The band gap in ThO2 amounts to about 5.75 eV.

ThB has a band gap of 0 eV. It is a metal.

E_g(BaTeH2(OF2)2) = 5.9 eV.

The accepted value for the band gap of Zn0.1Cd0.9Te0.1S0.9 is about 2.16 eV.

Take the band gap of Ba3GeTeS4 to be 2.5 eV.

The band gap of Ga2Se0.6Te2.4 is approximately 1.2 eV.

The band gap of Hg3Te2Cl2 is 2.63 eV.

The band gap is 0.25 eV in RuTe2, against 0.2 eV in Cd0.277Hg0.723Te.

K2Cd3Te4 (E_g = 2.26 eV) is a semiconductor.